HgGa2Se4 exhibits a forbidden gap of approximately 1.95 eV. For LiGaGe2Se6, $E_g$ = 2.64 eV. The forbidden gap in Nb3Se12I amounts to 0.2 eV. CsSmGeSe4 is a semiconductor whose forbidden gap is 2.2 eV.